Table 8. Band gap of some solids
Material	$E_g$ (eV)
Li₂ZnGeS₄	4.07
Pb0.88Ge0.12Se	0.28
Mg2Ge0.4Si0.6	0.75
Na₈Mn₂(Ge₂Se₆)₂	1.95
Cu₆Ge₆O₂₄H₁₂	3.76
Hf₃Ge₂	0